Ag2BiO3
Forbidden gap: 1.25 eV

Ag2SO3
Forbidden gap: 3.31 eV